Bandgap
- Hg3S2I2: 2.25 eV
- LiIO3: 4.37 eV
- VI3: 0.7 eV
- Tl4CdI6: 2.8 eV
- SnI2: 2.4 eV
- Cs2Au2I6: 1.31 eV
- Cs2TiI6: 1.02 eV
- Ag3SI (β): 1.11 eV
- SrIBr: 5.7 eV
- PbSbO2I: 2.48 eV